The accepted value for the energy gap of K2Cd2Te3 is 1.93 eV.

The energy gap is 5.11 eV in KCdCO3F, against 1.3 eV in LiCdP.

The energy gap of ZnCdSe2 (2.1 eV) is narrower than that of Ba2Cd(BO2)6 (4.59 eV).

It takes 0.84 eV to lift an electron across the energy gap of cadmium oxide.

The energy gap is 3.26 eV in Li2CdSnS4, against 0.2 eV in Cd0.277Hg0.723Te.

With an energy gap of 2.92 eV, Na6CdS4 is a semiconductor.

Cadmium iodide's energy gap is 3.5 eV.